For uranium rhodium germanium, the band gap is zero. YbCu2Ge2 has no band gap: it is a metal. Iron digermanide has a band gap of 0 eV. It is a metal. The band gap of Cu1.92Zn0.98Ge0.18Si0.85Se4 is 1.95 eV.